Measurements on CuBi0.94Pb0.06TeO (P4/nmm) yield a unit cell of a = 4.043 Å, c = 9.572 Å.
Measurements on GdAu (Pm-3m) yield a unit cell of a = 3.593 Å, 23.19 Å³ per atom.
By experiment, one obtains for FeGe (P6/mmm, 293 K) a unit cell of a = 4.998 Å, c = 4.051 Å.
By experiment, one obtains for SrN6 (Fddd) a unit cell of a = 6.12 Å, b = 11.546 Å, c = 11.826 Å.
Measurements on Eu2Pd2In (C2/c) yield a unit cell of b = 5.929 Å.
Measurements on LuCrO3 (Pnma, powder, orthorhombic perovskite (GdFeO3 type), Pnma setting, 295 K) yield a unit cell of a = 5.502 Å, b = 7.481 Å, c = 5.179 Å.
Measurements on Sr8Ga13.7Si27.0Ge5.3 (Pm-3n, type-I clathrate) yield a unit cell of a = 10.483 Å.
By experiment, one obtains for Fe3Se4 (C2/m, powder) a unit cell of c = 6.2 Å.
By experiment, one obtains for Cu2HgI4 (I-42m) a unit cell of a = 6.092 Å, c = 12.243 Å, 32.45 Å³ per atom.
Measurements on MnB (Pnma) yield a unit cell of a = 5.58 Å, b = 2.98 Å, c = 4.15 Å.
Measurements on CHO (P21/c, 180 K) yield a unit cell of 9.78 Å³ per atom.
Measurements on Zr2AlSb3 (P-4m2, powder, 295 K) yield a unit cell of a = 3.916 Å, c = 8.725 Å.
Measurements on La3WCl3O6 (P63/m, 295 K) yield a unit cell of a = 9.409 Å, c = 5.428 Å, 16.01 Å³ per atom.
By experiment, one obtains for C26H14CdN6O13 (C2, 100 K) a unit cell of 11.21 Å³ per atom.
Measurements on BaHf0.94Zr0.06S3 (Pnma) yield a unit cell of a = 7.019 Å, b = 9.935 Å, c = 7.003 Å.
Measurements on AgH5C4N2 (P21/c, 293 K) yield a unit cell of 9.79 Å³ per atom.
Measurements on V0.78Al0.22 (Im-3m) yield a unit cell of a = 3.054 Å.
By experiment, one obtains for CuH14C6N4O12 (P-1, 148 K) a unit cell of 9.05 Å³ per atom.
Measurements on Zn0.25Mn2.75O4 (I41/amd, 300 K) yield a unit cell of a = 5.751 Å, c = 9.422 Å.
Measurements on Na8Ga2O7 (P21/c) yield a unit cell of 13.38 Å³ per atom.
Measurements on Gd4Zn5Ge6 (Cmc21) yield a unit cell of a = 4.249 Å, b = 18.663 Å, c = 15.423 Å, 20.38 Å³ per atom.
Measurements on Al2Zn0.9Cu0.1O4 (Fd-3m) yield a unit cell of a = 8.056 Å.
Measurements on V3Ge (Pm-3n) yield a unit cell of a = 4.76 Å, 13.48 Å³ per atom.
By experiment, one obtains for GdZrSb (I4/mmm, powder) a unit cell of c = 16.455 Å.